magnesium (Mg)
Bandgap: 0 eV

Mn2CoGa
Bandgap: 0 eV

MnCd4Te5
Bandgap: 1.72 eV

Li2MnSnSe4
Bandgap: 2.03 eV

copper manganese tin sulfide (Cu2MnSnS4)
Bandgap: 1.59 eV

Mn2Ga2S5
Bandgap: 1.58 eV

manganese pyrovanadate
Bandgap: 1.75 eV

manganese
Bandgap: 0 eV

trimanganese silicide (Mn3Si)
Bandgap: 0 eV

Mn3Pt
Bandgap: 0 eV